| Crystal | Band gap (eV) |
|---|---|
| PuP | 0 |
| Na₃In₂P₃ | 1.27 |
| Rb₃Ti₃P₅O₂₀ | 3.54 |
| RuP₄ | 0.38 |
| InP | 1.35 |
| SrSnP | 0 |
| InAs0.76P0.24 | 0.61 |
| Cs₅P₅Se₁₂ | 2.17 |
| MnPSe₃ | 2.27 |
| InAs0.81P0.19 | 0.56 |